Lithium triniobate is a wide-gap material with a forbidden gap of 3.71 eV.

For lithium peroxide (Li2O2), Eg = 3.0 eV.

The accepted value for the forbidden gap of lithium indium ditelluride (LiInTe2) is 1.5 eV.

Another example is lithium ditungstate (Li2W2O7), with a forbidden gap of 4.03 eV.

What is the forbidden gap of lithium aluminide? It has none, as it is a metal.

The forbidden gap in LiGe2N3 amounts to about 4.16 eV.

The valence and conduction bands of lithium orthothiogermanate are separated by around 4.13 eV.

LiBi4Nb3O14 exhibits a forbidden gap of around 3.0 eV.

For C6Li, the forbidden gap is zero.

The conduction band of Li2PbSiS4 lies 2.51 eV above its valence band.